The energy gap is 4.28 eV for magnesium ditantalate (MgTa₂O₆), 0 eV for Ta₃Si, 3.5 eV for LiTa₃(Bi₂O₇)₂, 4.6 eV for barium yttrium tantalate, 0.14 eV for tantalum trisulphide, 0 eV for tantalum(IV) selenide, 4.1 eV for tantalum dioxide fluoride (TaO₂F), 2.4 eV for calcium tantalum oxynitride, 3.9 eV for Ag₂Ta₄O₁₁ and 0 eV for Ta₃Rh.